Table 3. Forbidden gap of some solids
Material	E_g (eV)
UMn2	0
URhGa	0
UIr2Si2	0
USnAu	0
U3Si	0
U2Pt2In	0
Pd2SnU2	0
UCu2Ge2	0
U	0
UCoGe	0